Lead chromate (PbCrO4) exhibits a band gap of about 2.3 eV.

Eg(Sb1.97Cr0.03Te3) = 0.17 eV.